The band gap is 2.0 eV for LiEuPSe₄ and 2.86 eV for LiInSe₂.